Values from experiment

Ag (Fm-3m): Linear term in the rise of fcc Ag's linear thermal expansion coefficient (10-65 °C) with In content, in the fit (18.73 + 0.02042 w + 0.003576 w^2) x 1e-6/K, with w in wt% In (positive: In raises the expansion) | experimental | value 0.02042 1e-6 1/K per wt% In